For K₂ZnSe₂, Eg = 3.4 eV.

Triiron tetraselenide is a metal, with no band gap.

The accepted value for the band gap of Cu1.1Al0.9Se1.9 is around 2.61 eV.

For CuSeTe, the band gap is zero.